How wide is the band gap in CsPbBr1.8Cl1.2? It's about 2.53 eV. The accepted value for the band gap of PbCrO4 is 2.3 eV.